compound	value (lab-measured) [angstrom]
Cd (P63/mmc, film): Photoelectric threshold wavelength (longer means a lower work function) of evaporated Cd films thick enough to be slightly visible, ±30 angstrom. Thinner, invisible films gave 3025 ± 25 angstrom, so no shift with thickness was seen. Thickness and crystal face were not determined	3030